Measured properties

## Ti3Al0.5Si0.5C2 (P63/mmc, 312 MAX phase, hexagonal, 300 K)
Experimental results
unit cell: a = 3.072 Å

## Al1.977Fe0.023SiO5 (Pnnm)
Experimental results
unit cell: a = 7.794 Å, b = 7.9 Å